CeS is metallic, so its bandgap is 0 eV. SnS1.88Se0.12 ($E_g$ = 2.01 eV) is a semiconductor. AgAlS2 has a bandgap of about 3.13 eV. The conduction band of Ag3CuS2 lies 1.05 eV above its valence band. How wide is the bandgap in Li4GeS4? It's approximately 4.13 eV. Another example is Tl2GeS3, with a bandgap of about 2.3 eV. For CuSbPbS1.5Se1.5, $E_g$ = 1.06 eV. C20H6F12N2S2 is a semiconductor. Its bandgap is 2.91 eV. The bandgap in BaPS3 amounts to about 4.3 eV. NbPbS3 has a bandgap of 0 eV. It is a metal.